The forbidden gap of VC is 0 eV, as it is metallic. ZrV₂ is a metal, with no forbidden gap. For Mn₂V₂O₇, E_g = 1.75 eV. V₈C₇ is a metallic conductor, and has no forbidden gap. Consider ScV0.1P0.9O4, which has a forbidden gap of around 4.24 eV. CaV₂O₄ has a forbidden gap of 0.07 eV. V₄O₇ is a narrow-gap material whose forbidden gap is 0.15 eV. E_g(Ca₅Mg₄(VO₄)₆) = 2.59 eV. V₃Ge₂ is a metal (E_g = 0 eV). For UGa₅Ni, the forbidden gap is zero.